Ba₄Ge₃S₉Cl₂ is known to have a gap of 2.91 eV.

HfGe has a gap of 0 eV. It is a metal.